{"formula": "Co3S4 (Fd-3m)", "source": "measured", "unit cell": "a = 9.416 Å, 14.91 Å³ per atom"}